IrSiY is metallic, so its band gap is 0 eV. Strontium yttrium oxide (SrY2O4)'s band gap is 6.1 eV.